The bandgap is 2.85 eV for Bi₂O₂(BO₂(OH)), 4.9 eV for ytterbium sesquioxide (Yb₂O₃), 3.5 eV for potassium hexatitanate, 4.79 eV for Al0.2Ga1.8O3, 4.65 eV for Li₂GeTeO₆, 5.18 eV for La(OH)SO₄, 3.24 eV for Bi₂O₂(OH)(NO₃), 3.12 eV for NbAgSe₂O₇, 0.15 eV for tetravanadium heptoxide (V₄O₇) and 2.9 eV for tritin tetraoxide (Sn₃O₄).